Reported measurements

Sb3O2F5 (P2/c) by measurement -> unit cell 16.76 Å³ per atom
KSrPO4 (Pnma, 293 K) by measurement -> unit cell a = 7.352 Å, b = 5.561 Å, c = 9.642 Å, 14.08 Å³ per atom
Zn3Mo2O9 (P21/m) by measurement -> unit cell 14.68 Å³ per atom
BaCO3 (Pnma) by measurement -> unit cell a = 6.434 Å, b = 5.315 Å, c = 8.904 Å, 15.22 Å³ per atom
HfAl2 (P63/mmc) by measurement -> unit cell a = 5.25 Å, c = 8.68 Å
TiO (P-62m) by measurement -> unit cell a = 4.994 Å, c = 2.877 Å
C6H4N4S (Pbcn, 123 K) by measurement -> unit cell a = 3.923 Å, b = 13.821 Å, c = 12.646 Å, 11.43 Å³ per atom
Sr3In11 (Immm, 170 K) by measurement -> unit cell a = 4.926 Å, b = 11.212 Å, c = 14.247 Å, 28.10 Å³ per atom
HoCrO3 (Pnma, powder, orthorhombic GdFeO3-type perovskite, Pbnm setting, 300 K) by measurement -> unit cell a = 5.25 Å, b = 5.516 Å, c = 7.544 Å
K3Bi (Fm-3m, powder) by measurement -> unit cell a = 8.805 Å
CaZrO3 (Pnma) by measurement -> unit cell a = 5.759 Å, b = 8.007 Å, c = 5.583 Å, 12.87 Å³ per atom
HgSO4 (Pmn21) by measurement -> unit cell a = 6.581 Å, b = 4.785 Å, c = 4.821 Å, 12.65 Å³ per atom
Tb4O4Se3 (C2/m, powder, 295 K) by measurement -> unit cell c = 4.156 Å
C8H10FeO12 (P-1, 298 K) by measurement -> unit cell 9.52 Å³ per atom
GdTiGe (I4/mmm) by measurement -> unit cell a = 4.08 Å, c = 15.45 Å, 21.43 Å³ per atom
ErSi2 (I41/amd) by measurement -> unit cell a = 3.937 Å, c = 13.616 Å
Cs12Sn8GeO4 (P21/c) by measurement -> unit cell 37.73 Å³ per atom
CePdSi3 (I4mm) by measurement -> unit cell a = 4.33 Å, c = 9.631 Å
Ag2CO3 (P21/m) by measurement -> unit cell a = 4.852 Å, b = 9.553 Å, c = 3.255 Å
Li0.072Na0.528Ba0.4Nb0.6Ti0.4O3 (Pm-3m, cubic perovskite, 300 K) by measurement -> unit cell a = 3.98 Å
HoZrSb (I4/mmm, powder) by measurement -> unit cell c = 16.143 Å
FeCl3 (R-3) by measurement -> unit cell a = 6.056 Å, c = 17.407 Å, 23.04 Å³ per atom
NaCeO2 (I41/amd, powder, 1.5 K) by measurement -> unit cell c = 11.043 Å
RbNbO3 (Amm2, 300 K) by measurement -> unit cell a = 3.991 Å, b = 5.822 Å, c = 5.864 Å, 13.63 Å³ per atom